Cu2PbO2 and PbSbO2I have bandgaps of 1.7 and 2.48 eV, respectively. E_g(SrGa2O4) = 4.7 eV. E_g(Ca3Ti2O7) = 3.94 eV.